Laboratory data

## Pd2SnU2 (P4/mbm, at 10 K, by neutron diffraction)
Experimental results
direction of the moments: in the basal plane, along [110] and [1-10]

## PrRh2Si2 (I4/mmm, by magnetic susceptibility, on a single crystal)
Experimental results
direction of the moments: along c

## SmAu3Al7 (R-3c, from the magnetic susceptibility, on a single crystal)
Experimental results
direction of the moments: along c

## CeAuBi2 (P4/nmm, at 2.8 K, by neutron diffraction, on a single crystal)
Experimental results
direction of the moments: along c

## EuFe2As2 (I4/mmm, for both the Eu and the Fe moments, at a low temperature, by magnetic x-ray scattering, on a single crystal)
Experimental results
direction of the moments: along [110] of the tetragonal cell

## Cu2HoSi2 (I4/mmm, of the Ho moments, at 4.2 K, by neutron diffraction, on a powder, for Ho)
Experimental results
direction of the moments: in the basal plane

## V2O3 (C2/c, about 71° from the rhombohedral phase's threefold axis, at a low temperature, by neutron diffraction, on a powder and single crystals)
Experimental results
direction of the moments: perpendicular to the 5.0 Å axis

## TbGe2Ru2 (I4/mmm, at 4 K, by neutron diffraction)
Experimental results
direction of the moments: along c